Experiment gives CsInTe2 (C2/c, 293 K) a unit cell of 42.56 Å³ per atom.
Experiment gives TbO2 (Fm-3m) a unit cell of a = 5.22 Å, 11.85 Å³ per atom.
Experiments find that CsCd0.97Bi0.03Br3 (P63/mmc, doped, hexagonal perovskite) has a unit cell of a = 7.675 Å, c = 6.722 Å.
Experiment gives LaSiNi2 (R-3m, 293 K) a unit cell of a = 4.026 Å, c = 15.066 Å, 17.63 Å³ per atom.
Experiments find that HgN3S4Cl3 (P21/c) has a unit cell of 22.30 Å³ per atom.
Experiment gives C9H5BrNO2 (P21, 110 K) a unit cell of 10.91 Å³ per atom.
Experiment gives C3H6N8O (P21/c, 115.75 K) a unit cell of b = 7.196 Å.
Experiment gives CrB2 (P6/mmm, polycrystal) a unit cell of a = 2.972 Å, c = 3.069 Å.